What is the bandgap of Li₂SnTeO₆? It is about 4.0 eV.

CdSnP₂ possesses a bandgap of approximately 1.17 eV.

For Ga₂Sn₂S₅, Eg = 2.14 eV.

The bandgap of K₂HgSnSe₄ is approximately 2.01 eV.

USn₃ has no bandgap: it is a metal.

K₂BaSnS₄ has a bandgap of approximately 3.09 eV.

With a bandgap of 2.4 eV, NaInSnS₄ is a semiconductor.

The bandgap in Cu2ZnSn0.1Ge0.9S4 amounts to 2.2 eV.

How wide is the bandgap in Tl₂SnHgSe₄? It's 1.26 eV.

AgInSnSe₄ is known to have a bandgap of approximately 0.94 eV.